NaEr(MoO4)2 is a wide-gap material with a band gap of about 3.69 eV.

Another example is erbium sesquisulfide, with a band gap of around 2.58 eV.

What is the band gap of ErNi0.96Sb? It is around 0.1 eV.

ErMn6Sn6 is a metal ($E_g$ = 0 eV).

Erbium manganite is known to have a band gap of approximately 1.6 eV.

DyV2BiO8 ($E_g$ = 2.66 eV) is a semiconductor.

Consider dysprosium vanadate (DyVO4), which has a band gap of 3.72 eV.

Another example is CdDy2S4, with a band gap of around 2.5 eV.

Another example is Lu0.5Dy0.5VO4, with a band gap of 3.64 eV.

Dysprosium oxychloride (DyOCl) is an insulator with a band gap of around 5.72 eV.